Laboratory data

[measured] CaFe(SiO3)2 (C2/c, powder, 2 K): Critical applied field at 2 K for the onset of the metamagnetic transition, from the antiferromagnetic state towards parallel Fe spins: value = 42.5 kG